## BaYCo2O5 (P4/mmm, powder, 1173 K): Equilibrium oxygen content of YBaCo2O5 at 900 °C and log(pO2/atm) = -3.565, its low-pO2 stability limit. A value below 5 means oxygen vacancies in the O5 lattice (here 0.011 per formula unit, site not determined); further reduction decomposes the phase
Measured results
value: 4.989 O atoms per formula unit